Measured properties

compound	longitudinal speed of sound (experimental) [km/s]
Tb (P63/mmc)	2.9
MgAgSb (I-4c2)	3.4
Y (P63/mmc)	4.4
Cu2.88Ag0.12SbSe4 (I-42m, 95.9% dense, 295 K)	3.9
Dy (P63/mmc)	3.1
Zr (P6/mmm, polycrystal)	5
Cu2.91Ag0.09SbSe4 (I-42m, 97.8% dense, 295 K)	3.9
Cu2Ga0.07Ge0.93Se3 (Imm2, 295 K)	3.3
Cu2CoHf3S8 (Fd-3m, ceramic, 95% dense, thiospinel, 298 K)	4.1
Ge0.94Bi0.06Te (R3m, doped, rhombohedral, 300 K)	3.3
W (Im-3m, polycrystal, 295 K)	5.2
AgSbTe2 (Fm-3m, 97% dense)	2.8